Values from experiment

compound, source, value [kbar]
"Ba (Im-3m, polycrystal, 298 K): Equilibrium pressure at 25 °C at which bcc barium (Ba I) transforms to hcp barium (Ba II); hcp is the stable phase above this pressure", experimental, 56.273